| Crystal | $E_g$ (eV) |
|---|---|
| Ba2YInSe5 | 2.31 |
| Ba0.42Sr0.58Si2 | 1.17 |
| Ba2FeSbS5 | 0.95 |
| BaO | 4.0 |
| BaRh2 | 0 |
| BaRh2P2 | 0 |